The accepted value for the band gap of LaS0.108Se0.892F is approximately 2.23 eV.

La5As2S9Cl3 has a band gap of approximately 2.87 eV.